E_g(Cs2Ag2SnS4) = 2.72 eV.

Rubidium hexachlorostannate is known to have a bandgap of 4.42 eV.

What is the bandgap of Co4La3Sn13? It has none, as it is a metal.

Consider stannous oxide (SnO), which has a bandgap of 0.7 eV.

Sn (white) has a bandgap of 0 eV. It is a metal.

Ce3Sn7 has a bandgap of 0 eV. It is a metal.

The valence and conduction bands of tin(II) sulfide are separated by 1.08 eV.

The accepted value for the bandgap of tin nitride is 1.55 eV.

Rb2SnBr3Cl3 has a bandgap of about 3.14 eV.

It takes 0.71 eV to lift an electron across the bandgap of CuInSnSe4.